What is the band gap of PbSnS3? It is 1.05 eV.

The conduction band of CsPb2Cl5 lies around 4.27 eV above its valence band.

For TlPb2Br0.5I4.5, E_g = 2.39 eV.

Pb0.83Sn0.17Se is a narrow-gap material. Its band gap is about 0.11 eV.